Table 6. Forbidden gap of some solids
Material	E_g (eV)
MnO	3.6
LiNb0.3Ta0.7O3	4.09
NaVO3	3.1
CaMnO3	1.55